BaAlBO₃F₂ has a 7.52 eV forbidden gap. BaTa₂V₂O₁₁ (Eg = 2.36 eV) is a semiconductor. Going from BaBiTe₃ to BaGa₄Se₇, the forbidden gap rises from 0.26 eV to 2.64 eV. BaLa₂ZnO₅ has a 4.7 eV forbidden gap. Ba₂Cd₂Cu₂S₅ is characterized by a forbidden gap of about 2.21 eV.